BPS₄ and Bi(BO₂)₃ have bandgaps of 3.3 and 4.55 eV, respectively.

For W₂B, the bandgap is zero.

The bandgap of YB₂Ru₃ is 0 eV, as it is metallic.

For ThOs₃B₂, the bandgap is zero.

MoC0.5B0.5 is a metal ($E_g$ = 0 eV).

SrB₄O₇ is an insulator with a bandgap of around 10.33 eV.

What is the bandgap of Cr₅B₃? It has none, as it is a metal.

HfB is a metallic conductor, and has no bandgap.

MoB is a metal ($E_g$ = 0 eV).